| formula | unit cell, measured |
|---|---|
| Eu2MgSi2O7 (P-421m, powder, 295 K) | a = 8.014 Å, c = 5.171 Å |
| Cu0.05TiS2 (Fd-3m) | a = 9.776 Å |
| ThAl2 (P6/mmm) | a = 4.388 Å, c = 4.162 Å, 23.13 Å³ per atom |
| AsClOF8 (Pna21, 100 K) | a = 14.686 Å, b = 5.207 Å, c = 8.107 Å, 14.09 Å³ per atom |
| TmIO (P4/nmm) | a = 3.887 Å, c = 9.166 Å, 23.08 Å³ per atom |
| Ni5Sb2 (C2) | 13.62 Å³ per atom |
| SiNi (Pnma) | a = 5.173 Å, b = 3.338 Å, c = 5.605 Å, 12.10 Å³ per atom |
| Mo2Ga2C (P63/mmc) | a = 3.033 Å, c = 18.081 Å |
| Li2TiF6 (P42/mnm) | a = 4.63 Å, c = 8.935 Å, 10.64 Å³ per atom |
| La3Tl (Pm-3m) | a = 5.13 Å, 33.75 Å³ per atom |
| C7H9N (Fdd2, 120 K) | a = 13.782 Å, b = 14.805 Å, c = 6.317 Å, 9.48 Å³ per atom |
| Zr0.85Nb0.15Ni2Ga (Fm-3m, 300 K) | a = 6.074 Å |